Laboratory data

[experimental] SiO2 (P3121, along c, 295 K): Pressure derivative of the thermal diffusivity (not conductivity) of alpha-quartz along the c axis at room temperature, from measurements up to 33 kbar; positive means that the diffusivity rises with pressure: value = 5.6 1e-4 cm2/s per kbar